The band gap of ZnDy2S4 (3.1 eV) is narrower than that of Sr2Ni0.2Zn0.8TeO6 (4.05 eV). BaSrZnWO6 is characterized by a band gap of about 3.5 eV. Ag2ZnGeS4 is a semiconductor whose band gap is 2.5 eV. Eu2ZnGe2S6O is a semiconductor with a band gap of 2.35 eV. Zn3In2S6 is characterized by a band gap of around 2.81 eV. Zinc manganite is known to have a band gap of 1.7 eV. Eg(Cu1.93Zn0.98Si1.03Se4) = 2.22 eV. The conduction band of CsZnDyTe3 lies 2.12 eV above its valence band. Na6ZnSe4 is a semiconductor with a band gap of 3.0 eV.